Table 2. Energy gap of some solids
Material	E_g (eV)
bismuth silicon oxide	3.25
Ba₄SiSb₂Se₁₁	1.43
UNi₂Si₂	0
SiSbTe₃	0.6
Ag₂BaSiS₄	2.2
Cu1.96Zn0.99Ge0.28Si0.74Se4	1.86
ReSi1.75	0.15
Cu₆Si₆O₂₄H₁₂	3.8
uranium trisilicide	0
GdRh₂Si₂	0